Experimental results

K3NaW2O8 (C2/c, 293 K) by measurement -> unit cell 17.39 Å³ per atom
K3VS4 (Pnma, orthorhombic K3[VS4], Pnma setting, 298 K) by measurement -> unit cell a = 9.138 Å, b = 10.627 Å, c = 9.131 Å
BaLi2SiO4 (P63cm, 298 K) by measurement -> unit cell a = 8.1 Å, c = 10.601 Å, 12.55 Å³ per atom
Mg0.88Cu0.12Al2O4 (Fd-3m, cubic spinel, 300 K) by measurement -> unit cell a = 8.084 Å
SrLiSbS3 (P21/c, 296 K) by measurement -> unit cell a = 5.93 Å, b = 12.326 Å, c = 7.941 Å
Mg3(PO4)2 (P21/c) by measurement -> unit cell b = 8.236 Å
C7H3ClF2O (P-1, 90 K) by measurement -> unit cell 12.07 Å³ per atom
Ho3InN (Pm-3m) by measurement -> unit cell a = 4.761 Å
MnFe2O4 (Fd-3m, nanostructure) by measurement -> unit cell a = 8.489 Å
Cs3Ti2I9 (P63/mmc, 296 K) by measurement -> unit cell a = 8.149 Å, c = 20.251 Å
C3H10O5N2 (Pna21, 295 K) by measurement -> unit cell a = 8.012 Å, b = 7.638 Å, c = 10.842 Å, 8.29 Å³ per atom
C3H12N2CuCl4 (Pnma, orthorhombic layered hybrid perovskite, 300 K) by measurement -> unit cell a = 7.202 Å, b = 18.26 Å, c = 7.515 Å
Mg2.97Mn0.03Sb0.29Bi1.7Te0.01 (P-3m1) by measurement -> unit cell a = 4.623 Å, c = 7.349 Å
Pd2.456Au0.704Sn0.840 (Pm-3m) by measurement -> unit cell a = 3.998 Å
ZnC6O2N4H4 (P212121, 293 K) by measurement -> unit cell a = 5.995 Å, b = 10.54 Å, c = 12.586 Å, 11.70 Å³ per atom
SrHoCuS3 (Pnma, powder) by measurement -> unit cell a = 10.149 Å, b = 3.933 Å, c = 12.952 Å
Ca3(CoO3)2 (R-3c, powder) by measurement -> unit cell a = 9.085 Å, c = 10.389 Å
CaP2H24C4N4Cl4O6 (P21/c, 150 K) by measurement -> unit cell 9.83 Å³ per atom
Al2Si2PbO8 (P-3, powder) by measurement -> unit cell c = 7.6 Å
C6H4O5PW (P-1, 103 K) by measurement -> unit cell 13.95 Å³ per atom
TlP2HO7 (P21/c, 295 K) by measurement -> unit cell 12.65 Å³ per atom
Fe2H16S2O17 (P-1) by measurement -> unit cell 9.30 Å³ per atom
RbCuZrTe3 (Pnma, 293 K) by measurement -> unit cell a = 10.951 Å, b = 4.134 Å, c = 16.074 Å
Ba3HoB3O9 (P63cm) by measurement -> unit cell a = 9.425 Å, c = 17.599 Å, 14.10 Å³ per atom
Zn4B6SO12 (I-43m, 60 K) by measurement -> unit cell a = 7.635 Å, 9.67 Å³ per atom
NdAl2Ge2 (P-3m1) by measurement -> unit cell a = 4.269 Å, c = 6.832 Å, 21.57 Å³ per atom
Ti3AlC2 (P63/mmc, powder) by measurement -> unit cell a = 3.08 Å
Gd0.68Yb0.1Er0.02Sc0.2VO4 (I41/amd, nanostructure) by measurement -> unit cell a = 7.141 Å, c = 6.312 Å
NbS2 (R3m, 3-layer polytype) by measurement -> unit cell a = 3.329 Å, c = 17.91 Å
C12H16AuS8 (P1, 293 K) by measurement -> unit cell 12.58 Å³ per atom
MgTePb2O6 (Fm-3m) by measurement -> unit cell a = 7.998 Å, 12.79 Å³ per atom
CeMnGe (P4/nmm) by measurement -> unit cell a = 4.235 Å